Bi₄BrI₃O₄'s gap is 1.78 eV. CsIO₂F₂ is a wide-gap material with a gap of about 4.5 eV.